Some typical values of the forbidden gap are 1.54 eV for Ga0.2In0.8P, 0.72 eV for Hg₃In₂Te₆, 1.02 eV for copper indium selenide, 1.69 eV for In1.6Ga0.4HgSe4, 0 eV for TmIn₃, 0 eV for CeInPt₄, 2.8 eV for indium(III) oxide, 1.44 eV for Ba₃In₂Ag₂Se₂O₅, 2.94 eV for barium indate and 2.62 eV for BaIn₂Se₄.